Band gap
- CaV2O4: 0.07 eV
- LaHfO2N: 3.35 eV
- MnCr2O4: 2.5 eV
- VAl(TeO4)2: 2.9 eV
- Ti0.875V0.125O2: 2.59 eV
- Sr2InO3CuS: 2.29 eV